Table 4. Band gap of some solids
Material	Eg (eV)
KV3Sb5	0
Ca2V2O7	2.67